Table 8. Band gap of some solids
Material	$E_g$ (eV)
Bi0.5Na0.5TiO3	3.3
CaMnGe2O6	3.44
Ba2InO3F	4.28
PbCrO4	2.3
Fe2B2O5	3.6
V6O13	0.12
Y3Sc2Al3O12	6.0
Ti4Co2O	0
Sr2Ti0.6Mn0.4O4	1.8
SrCu2O2	3.3